Some typical values of the bandgap are 0.68 eV for EuMn2P2, 0.43 eV for CoP3, 0 eV for Ni2P, 3.49 eV for KB3P2S10, 2.0 eV for LiEuPSe4, 0.4 eV for OsP4, 0 eV for SrFe2P2, 3.74 eV for Li4P2S6, 3.3 eV for BPS4 and 0.13 eV for CeFe4P12.